Bandgap
- Nd3WO6Cl3: 3.66 eV
- WS2: 1.35 eV
- ZrW2O8: 4.0 eV
- Pr3WO6Cl3: 3.34 eV
- Be22W: 0 eV
- As3W2: 0 eV
- Na2W4O13: 3.1 eV
- NaBiMoWO8: 3.24 eV
- W2Zr: 0 eV
- Tc3W2: 0 eV